| Compound | Eg (eV) |
|---|---|
| PdSbSe | 0 |
| LaFS0.11Se0.89 | 2.23 |